[experimental] Ag2Te (P21/c, powder): Monoclinic angle beta of the P21/c cell under 2.2 GPa of hydrostatic compression; it falls with pressure: value = 123.13 degrees